CsIO3 exhibits a forbidden gap of 4.2 eV.

CuH3C4IN is a semiconductor whose forbidden gap is 2.28 eV.